Experimental results

[lab-measured] ZrCu (Pm-3m): Lattice constant b (unique axis) at room temperature of the monoclinic Cm martensite (16-atom cell) formed from CsCl-type CuZr (a = 0.3262 nm): value = 0.85636 nm
[lab-measured] Cs2TeCl6 (Fm-3m, powder, 295 K): Wavelength of the broad room-temperature self-trapped-exciton photoluminescence (not the band gap) with all Cl replaced by Br (Cs2TeBr6), red-shifted from 588 nm in pure Cs2TeCl6: value = 670 nm
[lab-measured] Ti (P63/mmc, film): Approximate individual layer thickness in Ti/Ta multilayers below which the Ti layers turn entirely from hcp to bcc and the Ti/Ta interfaces are fully coherent; thicker Ti layers are partly bcc and partly hcp: value = 7.5 nm
[lab-measured] Co (Fm-3m, film, (111) face): Thickness at which the easy axis of magnetisation turns from perpendicular (thinner films) to in-plane (thicker films) in predominantly fcc Co(111) films grown at 300 K on Pt(111), measured in ultrahigh vacuum; includes the effect of the Pt interface: value = 1 nm
[lab-measured] SrHfO3 (Pnma, powder, 77 K): Peak wavelength of the broad photoluminescence band ascribed to the F+ centre (oxygen vacancy holding one electron) in Ce-doped SrHfO3 at 77 K; an optical emission within the gap, assigned from its small Stokes shift and nanosecond decay: value = 450 nm
[lab-measured] Na (Im-3m, 5 K): Lattice constant c of the hcp phase of Na formed martensitically from bcc on cooling, at 5 K and ambient pressure: value = 0.6154 nm
[lab-measured] BaGa4Se7 (Pc): Long-wavelength end of the range (430 to 750 nm) in which the optical absorption bands assigned to selenium vacancies peak, after 532 nm light below room temperature traps electrons at the vacancies (several inequivalent Se sites together, not resolved by site): value = 750 nm
[lab-measured] CaF2 (Fm-3m, 295 K): Wavelength of the centre of the lowest 4f-to-5d absorption band that trivalent Ce (Ce3+ on the Ca site, 0.01 mol%) adds to CaF2 at room temperature; a transition within the dopant, inside the host gap, not the host band gap: value = 304 nm
[lab-measured] CrSi (P213, film, 6 nm): Edge of the rhombohedrally distorted B20 cell (angle 90.60 degrees) of a 6 nm CrSi film under epitaxial biaxial tension in the (111) plane, not (001), on Si(111): value = 0.4658 nm
[lab-measured] Y2SiO5 (C2/c, film): Wavelength of the ultraviolet emission band of Pb2+ in Y2SiO5, assigned to the ion's own 3P1,0 to 1S0 transition (an emission band, not an absorption edge); Pb is an unintentional impurity from the growth flux, amount not stated: value = 365 nm
[lab-measured] VPt (Pmma): Lattice constant a of VPt after the change from orthorhombic Pmma (B19) to the metastable tetragonal form (CuAu type, P4/mmm), in the four-atom face-centred cell; the stable Pmma form has a = 0.442, b = 0.269, c = 0.476 nm: value = 0.381 nm
[lab-measured] KCl (Fm-3m, 295 K): Peak wavelength of the higher-energy absorption band that dilute Cu+ adds on the tail of KCl's fundamental absorption (either Cu+ 3d to 4p or an exciton localised next to Cu+, left undecided); room temperature, crystals grown from melts with 0.01-1 mol% CuCl: value = 186 nm
[lab-measured] Ga2O3 (C2/m): Approximate wavelength of the absorption edge for light polarised along b in beta-Ga2O3 grown with 0.20% Ca (relative to Ga) in the melt; no significant shift from the undoped crystal: value = 250 nm
[lab-measured] KBr (Fm-3m): Wavelength of the main Tl+ photoluminescence band (Stokes-shifted dopant emission, excited in the A, B or C absorption band) in KBr with 0.0125 mol% Tl on K sites; approximate peak position: value = 320 nm
[lab-measured] RbMgF3 (P63/mmc): Wavelength of the shorter-wavelength of two orientation-dependent optical absorption bands tentatively assigned to F centres (fluorine vacancies holding one electron) in irradiated RbMgF3; the fluorine site is not specified: value = 295 nm
[lab-measured] ZrCu (Pm-3m): Lattice constant b (unique axis) of the monoclinic P21/m (B19') martensite (4-atom cell) formed by quenching CsCl-type CuZr: value = 0.4209 nm
[lab-measured] TiNi (P21/m, film, 98 K): Approximate critical foil thickness below which TiNi does not transform from cubic B2 austenite to B19' martensite on cooling to 98 K; the same alloy in bulk starts to transform at Ms = 248 K, so thinning lowers the transition temperature and disfavours the martensite: value = 100 nm
[lab-measured] TiS3 (P21/m): Wavelength of the excitonic maximum on the absorption edge at the Zr-rich end of the Ti1-xZrxS3 series (0 < x < 1); it shifts monotonically to this value from 960.0 nm at the Ti-rich end, that is to higher energy, as Zr replaces Ti: value = 500 nm
[lab-measured] La (P63/mmc, film): Critical thickness dc for superconductivity in La(0001) films: the superconducting transition temperature falls as the film thins, linearly in inverse thickness, Tc(d) = Tc,bulk (1 - dc/d), and extrapolates to zero at this thickness (uncertainty 1.04 nm): value = 7.38 nm
[lab-measured] TiAl (P4/mmm, polycrystal, 295 K): Lattice parameter a of the four-atom face-centred L10 cell (√2 times the primitive a) of γ-TiAl holding 1.1 at% W and 50.8 at% Al; an absolute value, not a change: value = 0.3996 nm
[lab-measured] LiYbF4 (I41/a): Wavelength of the strongest Yb3+ 4f-4f (2F7/2 to 2F5/2) absorption peak in LiYb(1-x)Lu(x)F4 with x = 0.961 (3.9% Yb in LiLuF4), for light polarised both along and across c; a peak position, not a shift from LiYbF4; the peak moves only very slightly between 293 and 63 K: value = 960 nm
[lab-measured] NaF (Fm-3m, 82 K): Peak wavelength of the ultraviolet absorption band that mercury doping adds inside the gap of NaF, assigned to isolated Hg2+ on the Na site, with liquid-nitrogen cooling: value = 202 nm
[lab-measured] CaS (Fm-3m, powder, 15 K): Peak wavelength of the delayed blue photoluminescence band (6 ms decay) that the authors attribute to sulfur vacancies in undoped CaS, recorded 0.5 ms after 266 nm excitation at 15 K; the prompt band lies at 420 nm: value = 400 nm
[lab-measured] SnO2 (Pa-3, powder): Lattice constant c of the orthorhombic alpha-PbO2-type (Pbcn) polymorph of SnO2 at ambient pressure. Absolute value, not a change from Pa-3: value = 0.5214 nm
[lab-measured] Ir (Fm-3m, film): Magnetically dead Co thickness per Co layer (both Co/Ir interfaces together; positive means moment is lost) in sputtered [Ir 0.6 nm/Co t/Ir 0.6 nm]x3 multilayers, from the intercept of moment per area against Co thickness t, with the Ir thickness held fixed rather than equal to the Co thickness: value = 0.4 nm
[lab-measured] TaGaO4 (P2/c, powder): Wavelength of the Cr3+ d-d emission peak, below the host gap, in GaTaO4 with 0.01 Cr per formula unit (Cr mainly on the Ga site rather than the Ta site): value = 830.41 nm
[lab-measured] CrSb (P63/mmc, film, 30 nm): Lattice period along [0001] of an epitaxial CrSb(-1100) film compressed along [11-20] by 1.0% relative to a regular hexagon; bulk value 0.5463 nm. The c axis lies in the film plane and is held by the substrate, so its elongation is not a free Poisson response to a uniaxial stress: value = 0.5634 nm
[lab-measured] CaF2 (Fm-3m): Peak wavelength of the C absorption band (6s2 to 6s6p, dipole-allowed 1S0 to 1P1) of dilute Pb2+ replacing Ca in CaF2, an impurity transition inside the host's band gap (Pb amount not stated): value = 154 nm